Values from experiment

Task: give the experimental result for P4O7 (P21/c).
Answer: unit cell 15.12 Å³ per atom